With a gap of 3.05 eV, Zn0.9Ge0.9Ga0.2N2 is a wide-gap material. Li0.02Mg0.99Zr0.99N2 exhibits a gap of 2.0 eV.